Laboratory data

Q: What hole mobility has been measured for CoSb2 (P21/c, 1.3e+20 carriers per cm³, Hall, 295 K)?
A: 72.3 cm²/(V s).

Q: What hole mobility has been measured for SnBi2.5Sb1.5Te7 (P-3m1, 97% dense, 1.9e+20 carriers per cm³, Hall, 295 K)?
A: 30 cm²/(V s).

Task: give the experimental result for Cu2ZnSnS4 (I-4, 3.2e+16 carriers per cm³, Hall, 300 K).
Answer: hole mobility 25.1 cm²/(V s)

Q: What hole mobility has been measured for PbTe (Fm-3m, polycrystal, 2.1e+18 carriers per cm³, Hall, 295 K)?
A: 558.9 cm²/(V s).

Task: give the experimental result for CoCu2SnS3Se (I-42m, 97% dense, 1.9e+18 carriers per cm³, Hall, 298 K).
Answer: hole mobility 2.2 cm²/(V s)

Task: give the experimental result for ZnSe (F-43m, drift, 295 K).
Answer: hole mobility 50 cm²/(V s)